The band gap is 0 eV for vanadium and 3.68 eV for Zn3Pb3TeV2O14.